For C30H38N2O2S2, the bandgap is 2.52 eV. Take the bandgap of strontium iron niobate to be around 2.06 eV. Hexavanadium tridecaoxide (V6O13) is a narrow-gap material whose bandgap is 0.12 eV. Sodium bismuthate(V) (NaBiO3) ($E_g$ = 2.6 eV) is a semiconductor. KPb2C2O6F exhibits a bandgap of 3.9 eV. How wide is the bandgap in Fe2Mo3O8? It's 1.0 eV.